Table 6. Gap of some solids
Material	Eg (eV)
KC₆	0
ZnCN₂	4.32
Ga₂Mo₂C	0
C₁₄H₈S₂	3.25